scandium bromide (ScBr3)
Gap: 3.5 eV

Ba3Sc1.5In0.5O5Cu2S2
Gap: 2.8 eV